| Material | E_g (eV) |
|---|---|
| VAl3 | 0 |
| V3AsN | 0 |
| V3Si | 0 |
| SrNb2V2O11 | 2.01 |
| V3Re | 0 |
| Lu0.5Yb0.5VO4 | 3.66 |
| VO2 | 0.65 |
| CrVO4 | 2.6 |
| Lu0.5Pr0.5VO4 | 3.21 |
| PbVO3Cl | 2.25 |